Experimental results

ScN (Fm-3m, film): Bowing parameter B of the direct gap of rock-salt Sc1-xAlxN, in Eg = x Eg(AlN) + (1-x) Eg(ScN) - B x(1-x), fitted for Al fraction x up to 0.62; positive means below the straight line. The gap widens with Al from 2.25 eV in ScN towards an extrapolated 4.70 eV for rock-salt AlN by measurement -> value 1.41 eV
HfS2 (P-3m1): Activation energy of electrical conduction between 300 and 380 K in HfS2 with Co as about 1.8% of the metal atoms, read as the approximate depth of the donor level below the conduction band bottom; it is lower than the 0.463 eV of the undoped crystal by measurement -> value 0.242 eV
Al2O3 (R-3c): Height of the acceptor level of dilute Ni on the Al site (Ni3+/Ni2+) above the valence-band top of corundum (positive means inside the gap); a thermal level from high-temperature conductivity and emf analysed with large-polaron holes (with small polarons it would be 2.57 eV less the hole's hopping enthalpy) by measurement -> value 2.46 eV
Fe (Fm-3m): Formation energy of one Fe vacancy in paramagnetic fcc (gamma) iron at high temperature (positive = costs energy; uncertainty 0.15 eV) by measurement -> value 1.4 eV